What is the forbidden gap of LaCu5? It has none, as it is a metal.

The forbidden gap of Fe2Ge2La is 0 eV, as it is metallic.

LaNi2Ge2 has no forbidden gap: it is a metal.

What is the forbidden gap of LaRhSi2? It has none, as it is a metal.

La is metallic, so its forbidden gap is 0 eV.

KCuLa2S6 is known to have a forbidden gap of 2.4 eV.

La2O3 is an insulator with a forbidden gap of 6.0 eV.

What is the forbidden gap of LaORuP? It has none, as it is a metal.

The forbidden gap of LaGe2 is 0 eV, as it is metallic.

It takes 3.33 eV to lift an electron across the forbidden gap of BaLa2Ti3O10.